The accepted value for the band gap of Ca₃AlSb₃ is about 0.65 eV.

Aluminum trihydride's band gap is 3.72 eV.

AlLa has no band gap: it is a metal.

Manganese aluminum germanide (MnAlGe) is a metal ($E_g$ = 0 eV).